Pb2BO3Br
Band gap: 3.33 eV

Rb1.54Cu0.77Ti7.23O16
Band gap: 2.35 eV